The bandgap is 1.16 eV for Al0.4Ga0.6Sb and 3.54 eV for Li0.8Zn0.2Ge1.8Ga0.2N3.